| Compound | $E_g$ (eV) |
|---|---|
| trivanadium pentoxide (V₃O₅) | 0.62 |
| bismuth nickel oxide | 1.1 |
| plumbic oxide (PbO₂) | 1.7 |
| Ba1.9Eu0.1MgSi2O7 | 6.89 |
| samaria (Sm₂O₃) | 5.0 |
| Ca₂Os₂O₇ | 0.24 |
| SFMO | 0 |
| Ca₃Mn₂O₇ | 1.29 |
| NaAu(IO₃)₄ | 2.6 |
| AgNb0.35Ta0.65O3 | 3.0 |